Laboratory data

formula, source, value [kcal/mol]
"InSb (F-43m): Regular-solution interaction parameter W of zinc-blende In1-xAlxSb, with mixing enthalpy x(1-x)W per mole of formula units relative to InSb and AlSb; positive means mixing is endothermic. Obtained indirectly from the experimental solidus and liquidus, not by calorimetry", measured, 0.6